Measured properties

formula & method & value [GPa] \\
\hline
B (R-3m, 293 K): Bulk modulus of the B12 icosahedron itself in alpha-boron, from the shrinking of its volume under hydrostatic pressure up to 60 GPa (Birch-Murnaghan fit, K' fixed at 4, V0 = 12.47 A^3); the icosahedron is stiffer than the whole crystal (205 GPa with K' = 4) & experiment & 273 \\
Bi2Se3 (R-3m, rhombohedral alpha): isostructural transition within R-3m & experiment & 2.4 \\
Fe2O3 (R-3c): Linear incompressibility of the hexagonal a axis of hematite, -a dP/da at zero pressure (positive: a shrinks under pressure), from a second-order Birch-Murnaghan fit up to 25.3 GPa & experiment & 751 \\
Te (P3121, nanostructure, 295 K): Pressure at which compressed Te nanoplates turn into the rhombohedral (R-3m, beta-Po type) Te-IV phase at room temperature; reached from trigonal Te by way of triclinic Te-II (4.9 GPa) and monoclinic Te-III (8.0 GPa), and giving way to bcc at 27.6 GPa & experiment & 23.8 \\
MnGeO3 (R-3): Pressure turns ilmenite-type MnGeO3 into the perovskite phase: intercept P0 at 0 degC of the linear phase boundary P = P0 - 0.0034 GPa/degC x T, measured between 700 and 1400 degC (uncertainty 0.6 GPa) & experiment & 16.5 \\
InSe (P63/mmc, 3-layer polytype): Zero-pressure bulk modulus of InSe in the rhombohedral R3m phase (γ polytype) from single-crystal X-ray diffraction under pressure, 24 ± 3 GPa with B0' = 8.6; the modulus itself, not a difference from the P63/mmc phase & experiment & 24 \\
Ga2O3 (R-3c, powder): approximate pressure at which corundum-type (R-3c) Ga2O3 with 1% Cr begins to turn into the Rh2O3(II)-type (Pbcn) phase on compression at room temperature in an alcohol medium (a kinetic onset, above the equilibrium pressure) & experiment & 65 \\
InNi (P6/mmm, powder): Pressure at which CoSn-type (P6/mmm) NiIn, heated to about 1000 degrees C, was converted to a quenchable stoichiometric CsCl-type phase. This is the condition of the experiment, not an equilibrium boundary; at room temperature the P6/mmm form persists to at least 25 GPa & experiment & 10 \\
GeTe (Fm-3m, powder): Pressure at which rocksalt GeTe begins to transform to the orthorhombic Pnma phase (GeTe-III, beta-GeSe type) on compression; the two phases still coexist at 21 GPa & experiment & 13.9 \\
YS (Fm-3m, powder): Pressure up to which compressed YS was seen to keep its rock-salt structure; this is the highest pressure studied and no transition was found, so it is only a lower bound on any transition pressure & experiment & 23 \\
Sr3Fe2O5 (Immm, powder): Pressure at which the Fe2+ spin in compressed Sr3Fe2O5 falls from S = 2 to S = 1 and the order changes from antiferromagnetic to ferromagnetic (uncertainty 2 GPa); this lies above the Immm to Ammm structural change at 30 GPa & experiment & 34 \\
PrFe4P12 (Im-3, filled skutterudite): hidden-order semimetal to antiferromagnetic insulator & experiment & 2 \\
TaP (I41md): Pressure at which I41md TaP begins to transform to the WC-type (P-6m2) phase on compression (approximate onset, not an equilibrium pressure; the WC-type phase is kept after release to ambient pressure) & experiment & 70 \\
LuPO4 (I41/amd): Pressure at which zircon-type LuPO4 transforms reversibly to the scheelite structure on compression & experiment & 19 \\
Li2O (Fm-3m, powder, 295 K): Approximate pressure at which anticotunnite (Pnma) Li2O reverts to antifluorite (Fm-3m) on decompression at room temperature (the forward change is at 50 GPa) & experiment & 25 \\
Ti3SiC2 (P63/mmc, powder): Volume response to pressure in static compression up to 61 GPa (not biaxial strain), given as the bulk modulus -V dP/dV; positive means the cell shrinks as pressure rises. The c axis shortens faster than the a axis, and the structure stays stable & experiment & 206 \\